Another example is LiBO2, with a band gap of 7.56 eV. Lu2Si2O7 (E_g = 7.15 eV) is an insulator. CuScO2 has a 3.5 eV band gap. The valence and conduction bands of AgIO3 are separated by approximately 3.4 eV. The accepted value for the band gap of LaMnO3 is 1.1 eV. ZnCd3O4 is known to have a band gap of 2.8 eV.